Another example is La0.92Bi1.08S3, with a band gap of around 0.98 eV.

Tl3SbS3 (E_g = 1.8 eV) is a semiconductor.

The conduction band of Sb2S3 lies around 1.7 eV above its valence band.

It takes approximately 2.43 eV to lift an electron across the band gap of K2Ag2Sn2S6.

Ce2SiS5 exhibits a band gap of about 2.34 eV.

The accepted value for the band gap of PuS is around 0.24 eV.

For Cu1.10Ga1.09Ge0.91S4, the band gap is about 2.49 eV.

The valence and conduction bands of GaS0.37Se0.63 are separated by about 2.24 eV.

The accepted value for the band gap of Ag8GeS6 is around 1.39 eV.

RuS2 is characterized by a band gap of approximately 1.3 eV.